BaNbO(IO₃)₅'s band gap is approximately 3.64 eV. With a band gap of approximately 2.2 eV, zinc rhodate (ZnRh₂O₄) is a semiconductor. Another example is Ca₂Os₂O₇, with a band gap of around 0.24 eV. InOOH exhibits a band gap of 3.7 eV. For beryllium aluminum oxide (BeAl₂O₄), the band gap is around 9.0 eV. The accepted value for the band gap of cobalt tantalate is around 3.22 eV.